Laboratory data

- Sr2CoTeO6 (P21/c, powder): Temperature of the continuous octahedral-tilt transition from P21/n (below) to I2/m (above) with 25% of the Co replaced by Fe; undoped Sr2CoTeO6 is still P21/n at room temperature, so Fe lowers it: value (measured) 170 K
- Co (Fm-3m): Curie temperature of cobalt in its high-temperature face-centred cubic phase: ferromagnetic order (parallel spins) below it, paramagnetic above; rounded value quoted from earlier magnetization measurements: value (measured) 1400 K
- CoB (Pnma): Ferromagnetic Curie temperature of CoB with 60% of the Co replaced by Mn: value (measured) 459 K
- NaV2O5 (Pmmn): Ordering temperature at a pressure of 2.0 GPa, below which the Pmmn phase forms a 2a x 2b x 1c superstructure (lattice dimerisation attributed to charge order); lowered from 35 K at ambient pressure, where the superstructure is 2a x 2b x 4c: value (measured) 10 K